Laboratory data

When C6H6O5S (P21/c, 294 K) is measured, the unit cell is 11.0 Å³ per atom. Researchers measured LiNiGaF6 (P42/mnm) and found that its unit cell is a = 4.61 Å.